| formula | value [Co fraction x], measured |
|---|---|
| ZrCo2 (Fd-3m): Approximate Co fraction x in Zr(Fe1-xCox)2 at which the measured Curie temperature falls to 0 K as x rises; ferromagnetism appears only once more than about 25% of the Co in ZrCo2 is replaced by Fe | 0.75 |